Barium indate is a semiconductor with a forbidden gap of around 2.94 eV.

CuInS0.8Se1.2 exhibits a forbidden gap of about 1.09 eV.

InMo₃Se₃ has a forbidden gap of 0 eV. It is a metal.

The valence and conduction bands of Cs₂InP₂S₇ are separated by around 3.24 eV.